The forbidden gap of Ba2As1.25Sb0.75S5 is about 1.82 eV.

MgMo6S8 has no forbidden gap: it is a metal.